Table 2. Band gap of some solids
Material	Eg (eV)
Al2S3	4.1
Si4Al2O2N6	6.2
CuAl0.5Ga0.5O2	2.84
AlAs	2.16